- LaCrGe3 (P63/mmc, polycrystal, 295 K): unit cell (measured) a = 6.2 Å, c = 5.76 Å
- DyNi2B2C (I4/mmm, 295 K): unit cell (measured) a = 3.53 Å, c = 10.49 Å